AgAsSe₂
Band gap: 0.9 eV

silver orthoarsenate
Band gap: 1.55 eV

PdPAs
Band gap: 0.45 eV

CeNiAsO
Band gap: 0 eV

As0.19P0.81
Band gap: 0.2 eV

RbFe₂As₂
Band gap: 0 eV

NaSnAs
Band gap: 0.65 eV

LaZnAsO
Band gap: 1.5 eV

GaAs0.6P0.4
Band gap: 1.91 eV

zinc monoarsenide
Band gap: 0.9 eV